The conduction band of LaFS0.25Se0.75 lies about 2.28 eV above its valence band. LiBaF₃ (E_g = 9.8 eV) is an insulator. What is the band gap of HgEuGeSe₄? It is about 1.97 eV. EuCu₃Fe₄O₁₂ has a band gap of about 0.12 eV.